compound, source, melting point [K]
"MnSbPt (F-43m, roughly, by melting for Czochralski growth)", lab-measured, 1370
"CsPbF3 (Pm-3m, powder)", lab-measured, 902
NbC (Fm-3m), lab-measured, 3870
"Tl2Sn(AsS3)2 (P-3, roughly, by differential thermal analysis)", lab-measured, 760
AlAs (F-43m), lab-measured, 2010
Cs3ZnBr5 (I4/mcm), lab-measured, 803
K3CeCl6 (Fm-3m), lab-measured, 908
"PtSn (P63/mmc, polycrystal)", lab-measured, 1550